Niobium(IV) oxide is a semiconductor whose forbidden gap is 0.88 eV. For strontium metaniobate, E_g = 4.18 eV. What is the forbidden gap of La3NbO7? It is 3.9 eV. The forbidden gap of Nb5SiB2 is 0 eV, as it is metallic.